Eg(C22H22N2O2S2) = 2.73 eV.

It takes 5.15 eV to lift an electron across the band gap of In(OH)3.

Eg(Ba1.724H2.447Cl) = 3.1 eV.

Consider H2, which has a band gap of 15.0 eV.